Table 7. Gap of some solids
Material	Eg (eV)
Sr2CaMoO6	2.7
Mo6S3Br6	1.64